NiAl3 is a metallic conductor, and has no band gap. What is the band gap of SrAl12O19? It is 7.6 eV. For VAl(TeO4)2, Eg = 2.9 eV. For CuAlBr3Cl, the band gap is around 4.39 eV. MnAl3 has a band gap of 0 eV. It is a metal. Al2NpPd5 is metallic, so its band gap is 0 eV. Zr3Al2 is metallic, so its band gap is 0 eV. For CdAl2S4, Eg = 4.2 eV. LiCaAlF6 is known to have a band gap of 12.65 eV. LaAl3Pd2 has a band gap of 0 eV. It is a metal.